TaPbS2
Energy gap: 0 eV

TaTe4
Energy gap: 0 eV

YTaO4
Energy gap: 5.1 eV

TaSi2
Energy gap: 0 eV

K3Ta2S11
Energy gap: 2.21 eV

ZnTa2O6
Energy gap: 4.36 eV

TaON (P21/c)
Energy gap: 2.4 eV

GaTaO4
Energy gap: 4.61 eV

Tl3TaS4
Energy gap: 2.6 eV

Ta2N
Energy gap: 0 eV